What is the band gap of AuSn₂? It has none, as it is a metal.

With a band gap of 1.82 eV, TiSnO₃ is a semiconductor.

Co₃Sn₂S₂ is a metallic conductor, and has no band gap.

AuSn has no band gap: it is a metal.

Consider TlSn₂I₅, which has a band gap of 2.14 eV.

The band gap of Li₂BaSnS₄ is 3.07 eV.